How wide is the band gap in CuAlBr₂Cl₂? It's around 4.39 eV.

CePd₂Al is a metal, with no band gap.

NaAlSi is a metal (E_g = 0 eV).

MgAlB₄ is a metal, with no band gap.

AuAl has a band gap of 0 eV. It is a metal.

Another example is Sr₃Al₂O₆, with a band gap of about 6.3 eV.